For Pd2Si, the band gap is zero. The band gap of CaPd2P2 is 0 eV, as it is metallic. SrPd2Sb2 has no band gap: it is a metal. PdCrO2 is a metal ($E_g$ = 0 eV).